BaMnSnS4 has a 1.9 eV energy gap.

Consider Ba2Hf0.96Zr1.04S6, which has an energy gap of 1.92 eV.

Barium silicide is a semiconductor. Its energy gap is 1.3 eV.

The valence and conduction bands of BaHf0.64Zr0.36S3 are separated by approximately 1.96 eV.

Ba2In2Si3O10S has a 4.64 eV energy gap.

Take the energy gap of Cu2BaSnSe2S2 to be 1.63 eV.

Ba2BiInS5 is a semiconductor whose energy gap is 1.55 eV.

BaFe4As12 has no energy gap: it is a metal.

Take the energy gap of Ba2YInSe5 to be approximately 2.31 eV.

The energy gap in Ba4SiSb2Se11 amounts to approximately 1.43 eV.